Pb19As26S58 is a semiconductor with a band gap of around 1.59 eV. How wide is the band gap in Ca5As2(NH)2? It's about 2.01 eV. What is the band gap of LaFe2As2? It has none, as it is a metal. Ba2As2Se5 is a semiconductor whose band gap is 1.45 eV.